What is the band gap of Sr2Mg(BO3)2? It is around 7.21 eV.

Rh4Sn13Sr3 is a metal, with no band gap.

Na2SrSnS4 is a wide-gap material whose band gap is 3.12 eV.

Strontium tantalum oxynitride (SrTaO2N)'s band gap is about 2.1 eV.